Task: give the experimental result for Ir (Fm-3m, polycrystal, 273 K).
Answer: resistivity 4.7 μΩ cm

Q: What resistivity has been measured for CuV2S4 (Fd-3m, 295 K)?
A: 600 μΩ cm.

Task: give the experimental result for PdTe2 (P-3m1, layered transition metal dichalcogenide, in the basal plane, 295 K).
Answer: resistivity 44 μΩ cm

Task: give the experimental result for SrVO3 (Pm-3m, film, 20 nm, 300 K).
Answer: resistivity 49 μΩ cm

Task: give the experimental result for Rh0.963Pb2.037 (I4/mcm, 295 K).
Answer: resistivity 70 μΩ cm

Q: What resistivity has been measured for ZrSi2 (Cmcm, 295 K)?
A: 35 μΩ cm.

Task: give the experimental result for CoSn (P6/mmm, in the basal plane, 295 K).
Answer: resistivity 120 μΩ cm

Task: give the experimental result for PdTe2 (P-3m1, 295 K).
Answer: resistivity 23 μΩ cm

Task: give the experimental result for WSi2 (I4/mmm, alpha, tetragonal MoSi2-type, in the basal plane, 300 K).
Answer: resistivity 14 μΩ cm

Q: What resistivity has been measured for La(PRu)2 (I4/mmm, in the basal plane, 300 K)?
A: 110 μΩ cm.

Task: give the experimental result for Rb3Cu8Se6 (C2/m, along b, 295 K).
Answer: resistivity 200 μΩ cm

Task: give the experimental result for Tl(NiSe)2 (I4/mmm, in the basal plane, 300 K).
Answer: resistivity 69 μΩ cm

Task: give the experimental result for Cu6Sn5 (C2/c, polycrystal, 295 K).
Answer: resistivity 18 μΩ cm

Task: give the experimental result for Er (P63/mmc, in the basal plane, 295 K).
Answer: resistivity 94 μΩ cm

Task: give the experimental result for Li (Im-3m, polycrystal, 293 K).
Answer: resistivity 9.3 μΩ cm

Task: give the experimental result for ZrSiS (P4/nmm, tetragonal layered, in the basal plane, 300 K).
Answer: resistivity 15 μΩ cm